Experimental results

Experiments find that BaSi6 (Cmcm, 293 K) has a unit cell of a = 4.479 Å, b = 10.368 Å, c = 11.963 Å, 19.84 Å³ per atom.
Experiment gives RuBr3 (P63/mcm, 293 K) a unit cell of a = 6.487 Å, c = 5.859 Å, 26.69 Å³ per atom.